The band gap is 0 eV for UGa₂, 2.11 eV for Cu0.735Ga0.71Ge0.285S2, 2.16 eV for Ba₄Ga₄SnSe₁₂, 2.45 eV for thallium gallium sulfide, 0.42 eV for RuGa₂ and 2.65 eV for Zn0.51Ga0.49N0.49O0.51.